RhMo has a forbidden gap of 0 eV. It is a metal.

B2LaRh3 has no forbidden gap: it is a metal.

What is the forbidden gap of rhodium metal (Rh)? It has none, as it is a metal.

CeRhSi3 is metallic, so its forbidden gap is 0 eV.

LuRh2 is a metal, with no forbidden gap.

CuRh2Se4 has a forbidden gap of 0 eV. It is a metal.

For Rh4Sc5Si10, the forbidden gap is zero.

Rhodium triiodide (RhI3) (Eg = 1.2 eV) is a semiconductor.

RhZr is a metal (Eg = 0 eV).

Rh3Bi14 has a forbidden gap of 0 eV. It is a metal.